BiPd is a metal, with no band gap. For TmV₂BiO₈, the band gap is 2.61 eV. The band gap of NaBi(WO₄)₂ is 3.47 eV. Take the band gap of KBiS₂ (alloy) to be about 1.23 eV.